Reported measurements

C (P63/mmc, monolayer, monolayer graphene): uniaxial strain coefficient of the 2D peak in compression near zero strain (absolute strain, so positive) | experimental | value 59 cm-1/%
P (Cmce, few layer, black phosphorus (orthorhombic, puckered layers)): uniaxial strain coefficient (not pressure), Ag1, zigzag compressive, magnitude | experimental | value 0.86 cm-1/%
MoSe2 (P63/mmc, monolayer, 1H monolayer, 300 K): magnitude of A1g softening per % biaxial tensile strain (strain coefficient, not pressure) | experimental | value 3.35 cm-1/%
Te (P3121, film, trigonal, helical chains): E2 (upper E mode) red-shift per % uniaxial tensile strain along c (strain, not pressure, coefficient; magnitude) | experimental | value 1.2 cm-1/%
P (Cmce, few layer, black phosphorus (orthorhombic, puckered layers)): uniaxial strain coefficient (not pressure), B2g, armchair tensile, magnitude of red-shift | experimental | value 1.07 cm-1/%
P (Cmce, few layer, 10.4 nm, orthorhombic black phosphorus (A17), 300 K): uniaxial strain coefficient (not pressure) of second Ag mode, tensile strain near zigzag (flake 2) | experimental | value -1.1 cm-1/%
P (Cmce, few layer, 5.5 nm, orthorhombic black phosphorus (A17), 300 K): uniaxial strain coefficient (not pressure) of first Ag mode, tensile strain 15 deg from armchair | experimental | value -1.3 cm-1/%
C (P63/mmc, monolayer, monolayer graphene): uniaxial strain coefficient (not pressure) of 2D band, compression at zero strain, 785 nm excitation | experimental | value 55 cm-1/%
P (Cmce, film, 4 layers): Shift of the Ag1 Raman mode of 4-layer black phosphorus per 1% of in-plane biaxial strain, tensile positive (the mode softens under tension); strains within about ±0.3% | experimental | value -4.92 cm-1/%
C (P63/mmc, monolayer, monolayer graphene): uniaxial tensile strain coefficient of the 2D peak | experimental | value -64 cm-1/%